Measured properties

By experiment, one obtains for LiAgIn2GeS6 (Cc, 293 K) a unit cell of a = 12.157 Å, b = 7.253 Å, c = 12.176 Å.

By experiment, one obtains for LaRu2P2 (I4/mmm, ThCr2Si2-type tetragonal) a unit cell of a = 4.025 Å, c = 10.662 Å.

By experiment, one obtains for MnHg(SCN)4 (I-4) a unit cell of c = 4.27 Å.

Measurements on KNaZrSi3H4O11 (Pna21) yield a unit cell of a = 12.94 Å, b = 6.735 Å, c = 11.836 Å, 12.28 Å³ per atom.